Measured properties

Experiment gives Zr2CoCu (P21/m) a unit cell of a = 3.275 Å, b = 4.186 Å, c = 5.203 Å.